Energy gap
- tritellurium dichloride (Te3Cl2): 1.52 eV
- PbBiO2Cl: 2.55 eV
- Rb2SnBr3Cl3: 3.14 eV
- Cs2NaVCl6: 2.64 eV
- Ba1.724H2.447Cl: 3.1 eV
- CuAlBrCl3: 4.39 eV